Laboratory data

- Ca4Bi6O13 (Amm2): unit cell (lab-measured) b = 17.356 Å
- VCoO4 (Pbcn, 300 K): unit cell (lab-measured) a = 4.501 Å, b = 5.554 Å, c = 4.833 Å
- RbC2N3 (P21/c): unit cell (lab-measured) 16.72 Å³ per atom
- Sr0.9955Pr0.003Ti0.4Zr0.6O3 (I4/mcm): unit cell (lab-measured) a = 5.69 Å, c = 8.023 Å
- Ba1.5Sr0.5ZnWO6 (Fm-3m): unit cell (lab-measured) a = 8.077 Å
- C8H20Al2B12Cl12 (C2/m, 160 K): unit cell (lab-measured) a = 11.721 Å, b = 13.85 Å, c = 9.049 Å
- CuBiTeO (P4/nmm, polycrystal): unit cell (lab-measured) a = 4.035 Å, c = 9.516 Å
- GdB2Ru3 (P6/mmm): unit cell (lab-measured) a = 5.493 Å, c = 3.024 Å, 13.17 Å³ per atom